C22H22N2O2S2 is a semiconductor with a band gap of approximately 2.73 eV.

Mo3Al2C is a metallic conductor, and has no band gap.

The conduction band of C6H6 lies 8.0 eV above its valence band.

Nb6C5 is metallic, so its band gap is 0 eV.